When TaS2 (P-3m1, powder) is measured, the unit cell is a = 3.37 Å, c = 5.9 Å.
When SnTe (Fm-3m) is measured, the unit cell is a = 6.32 Å.
Researchers measured Ca3SnO (Pm-3m) and found that its unit cell is a = 4.83 Å, 22.6 Å³ per atom.
Researchers measured C2H4N2NiS4 (P21/c) and found that its unit cell is a = 8.96 Å, b = 9.82 Å, c = 11.28 Å.
Researchers measured MnPt3 (Pm-3m) and found that its unit cell is a = 3.89 Å.
When CuAlO2 (R-3m, delafossite, hexagonal setting) is measured, the unit cell is a = 2.85 Å, c = 16.93 Å.
Researchers measured CsLaNb2O7 (P4/mmm, 296 K) and found that its unit cell is a = 3.91 Å, c = 11.16 Å, 15.5 Å³ per atom.
When Na8CeSi6O18 (R-3m, 296 K) is measured, the unit cell is a = 10.44 Å, c = 13.22 Å, 12.6 Å³ per atom.
When Pd0.25Ag0.75 (Fm-3m) is measured, the unit cell is a = 4.02 Å.
Researchers measured PrZnSbO (P4/nmm, powder, 293 K) and found that its unit cell is c = 9.47 Å.
Researchers measured Li0.25Ag0.75AlSe2 (I-42d) and found that its unit cell is a = 5.94 Å, c = 10.75 Å.
When Sm2O2S (P-3m1, powder) is measured, the unit cell is c = 6.72 Å.